Mn2P is a metal ($E_g$ = 0 eV).

AgZnPS4 possesses a band gap of 2.76 eV.